The band gap of UNi2 is 0 eV, as it is metallic.

What is the band gap of As4U3? It has none, as it is a metal.